BaBiTe₃ and barium monoxide have bandgaps of 0.26 and 4.0 eV, respectively. The accepted value for the bandgap of LiBa₂InS₄ is around 3.05 eV. It takes 3.1 eV to lift an electron across the bandgap of Ba1.812H2.618Br. BaCoSO's bandgap is 1.3 eV. Another example is Ba₂Sb₂O₂S₃, with a bandgap of about 2.78 eV.